The valence and conduction bands of Al0.66In1.34Se3 are separated by around 2.2 eV.

The valence and conduction bands of LiCaAlF₆ are separated by 12.65 eV.

For Al₂Te₃, Eg = 2.5 eV.

What is the bandgap of Al0.28In1.72Se3? It is 2.0 eV.

The bandgap of Ce₃Al is 0 eV, as it is metallic.

Ta₄AlC₃ has a bandgap of 0 eV. It is a metal.